Cs₂CdGe₃S₈ has a band gap of 3.38 eV. With a band gap of 1.28 eV, Ge₂SeS is a semiconductor. Consider Cu₂CdGeS₄, which has a band gap of approximately 2.05 eV. What is the band gap of Ge0.8Si0.2? It is approximately 0.86 eV. Eg(SrCdGeSe₄) = 1.9 eV. CeRhGe₃ has no band gap: it is a metal. With a band gap of 3.0 eV, K₄GeP₄S₁₂ is a semiconductor. For UNi₂Ge₂, the band gap is zero. Eg(Li₂ZnGeSe₄) = 2.5 eV. Another example is Rb₂Ag₂GeSe₄, with a band gap of 1.83 eV.